Reported measurements

In the laboratory, GaH6C2SeCl3 (Pbcm, 120 K) shows a unit cell of a = 6.2 Å, b = 12.596 Å, c = 10.443 Å, 15.68 Å³ per atom.

In the laboratory, H5C3NO (P21/c, 113 K) shows a unit cell of 9.94 Å³ per atom.